How wide is the band gap in Mg₂PN₃? It's around 5.0 eV. KSbP₂S₆ is characterized by a band gap of about 2.9 eV. Al1.04In0.96P2 exhibits a band gap of about 2.3 eV. For Li₃InP₂, the band gap is about 1.99 eV. UPS has a band gap of 0 eV. It is a metal. The conduction band of TlDyP₂Se₆ lies 2.03 eV above its valence band.